{"formula": "MgO (Fm-3m, powder): Molar volume reached at x = 1 by the straight line fitted to measured volumes of rock-salt Mg1-xZnxO (x about 0.3 to 0.75); the line starts from 11.245 cm3/mol for pure MgO, so Zn expands the lattice", "source": "lab-measured", "value [cm3/mol]": 11.79}